For ruthenium diselenide, the band gap is approximately 0.9 eV.

Cobalt diselenide is a metal ($E_g$ = 0 eV).

Titanium diselenide (TiSe₂) has a 0.08 eV band gap.

Consider Ba₄SiSb₂Se₁₁, which has a band gap of 1.43 eV.

With a band gap of around 1.8 eV, Se (hexagonal) is a semiconductor.

It takes 2.58 eV to lift an electron across the band gap of YCuOSe.